BaBiClO2 has a wider band gap (3.71 eV) than Bi4O7 (1.82 eV).

The band gap in Cs2KBiCl6 amounts to 3.35 eV.

The band gap of Cs2NaBiCl6 is 3.42 eV.